## PtO2 (P42/mnm): Lattice constant c of PtO2 in the orthorhombic CaCl2-type phase (beta-PtO2, Pnnm), the distorted form of rutile: the short axis along the octahedral chains, matching rutile's c (absolute value)
Experimental results
value: 3.138 A

## Au (Fm-3m, 295 K): Cubic lattice constant of fcc gold compressed to a hydrostatic pressure of 10.1 GPa (ruby gauge, helium medium, room temperature), down from 4.078 Å at 0.2 GPa
Experimental results
value: 4.009 A

## Cu2Sb (P4/nmm, powder, 400 K): Fe-Sb bond length (four equal bonds) at 400 K in CuFeSb, the Cu2Sb structure with half of the Cu (the whole tetrahedral, 12-fold site) replaced by Fe
Experimental results
value: 2.693 A

## FeSe2 (Pnnm): Lattice constant a (Pnnm) under 46 GPa at room temperature (4.801 A at ambient pressure)
Experimental results
value: 4.404 A